In0.821Ga0.179As is characterized by a band gap of 0.54 eV.

What is the band gap of GaAs? It is approximately 1.42 eV.

Eg(AsI3(S8)3) = 2.31 eV.

Ba2AsSbSe5's band gap is 1.43 eV.

For Nb3As, the band gap is zero.

Eg(Eu(ZnAs)2) = 1.12 eV.

ZrRuAs is a metallic conductor, and has no band gap.

With a band gap of around 2.21 eV, K3Ta2AsS11 is a semiconductor.

For AgAsS2, Eg = 2.08 eV.

BaZn2As2 is known to have a band gap of 0.23 eV.